| Material | Bandgap (eV) |
|---|---|
| ytterbium sesquioxide (Yb2O3) | 4.9 |
| NaYbSe2 | 1.9 |
| ytterbium trialuminide (YbAl3) | 0 |
| CdYb2S4 | 2.5 |